Table 7. Band-gap energy of some solids
Material	$E_g$ (eV)
GdAlO₃	7.08
Sr₂IrO₄	0.62
Bi₄Ti₃O₁₂	3.1
C₇H₈N₂O₂	2.49